Another example is GaSb, with a bandgap of approximately 0.7 eV.

U3Sb4Co3 has a bandgap of 0 eV. It is a metal.